Task: give the experimental result for MnPt2 (Fm-3m).
Answer: unit cell a = 3.9 Å

Task: give the experimental result for Ba3Lu2Zn5O11 (F-43m).
Answer: unit cell a = 13.45 Å, 14.5 Å³ per atom

Q: What unit cell has been measured for KErS2 (R-3m, 296 K)?
A: a = 3.99 Å, c = 21.87 Å, 25.2 Å³ per atom.

Task: give the experimental result for YMn2Ge2 (I4/mmm, polycrystal, 300 K).
Answer: unit cell a = 3.99 Å, c = 10.87 Å

Q: What unit cell has been measured for AsS (P21/c, 293 K)?
A: 25.0 Å³ per atom.

Q: What unit cell has been measured for Ca0.8435Mn0.02Gd0.091Mo0.8635W0.1365O4 (I41/a, tetragonal scheelite)?
A: c = 11.42 Å.

Q: What unit cell has been measured for Ga2O3 (Pna21)?
A: a = 5.05 Å, b = 8.7 Å, c = 9.28 Å.

Task: give the experimental result for H10C2N2O5 (P21212).
Answer: unit cell a = 8.03 Å, b = 10.3 Å, c = 3.8 Å, 8.3 Å³ per atom

Q: What unit cell has been measured for MoO3 (P21/c, powder)?
A: b = 7.48 Å.

Q: What unit cell has been measured for GaBO3 (R-3c, 293 K)?
A: a = 4.57 Å, c = 14.19 Å.

Task: give the experimental result for Sc3Rh5B2 (P4/mbm).
Answer: unit cell a = 9.42 Å, c = 3.08 Å

Q: What unit cell has been measured for La2Zn3Ge6 (Cmcm, 293 K)?
A: a = 5.97 Å, b = 24.99 Å, c = 5.96 Å, 20.2 Å³ per atom.

Q: What unit cell has been measured for C5H3BF2N2 (C2/m, 295 K)?
A: 11.0 Å³ per atom.

Task: give the experimental result for La0.94Sr0.06GaO3 (Pnma).
Answer: unit cell b = 7.77 Å

Task: give the experimental result for SnPd5 (Fm-3m).
Answer: unit cell a = 3.94 Å

Q: What unit cell has been measured for Sr2CdGe2S6O (P-421m, 296 K)?
A: c = 6.21 Å.